Take the bandgap of SnZrSe3 to be approximately 1.07 eV. BaZr0.999Bi0.001O3 is characterized by a bandgap of around 4.9 eV. HfZr2 is metallic, so its bandgap is 0 eV. Zr3Pb is a metal, with no bandgap. The bandgap of zirconium ruthenium phosphide is 0 eV, as it is metallic. Zirconia has a bandgap of around 5.8 eV. For ZrNi2Al, the bandgap is zero. ZrIr2 is a metal, with no bandgap. What is the bandgap of zirconium(IV) sulfide? It is around 1.68 eV. Zr3Al is a metal, with no bandgap.